The band gap of palladium diantimonide (PdSb2) is 0 eV, as it is metallic. What is the band gap of PdSn2? It has none, as it is a metal. PdCoO2 is a metallic conductor, and has no band gap. The band gap of CeAlPd is 0 eV, as it is metallic. Potassium tetrabromopalladate (K2PdBr4) (E_g = 1.82 eV) is a semiconductor. Pd3Ag2S is a metal (E_g = 0 eV).